[measured] MgTe (P63mc): Composition of the hexagonal-to-cubic phase boundary when Zn replaces Mg in MgTe, given as the Mg share of the cations: Mg(1-x)Zn(x)Te is hexagonal (wurtzite) from 80 down to 53 mol% Mg (Zn fraction x = 0.20 to 0.47) and cubic (zinc blende) with less Mg than this: value = 53 mol% Mg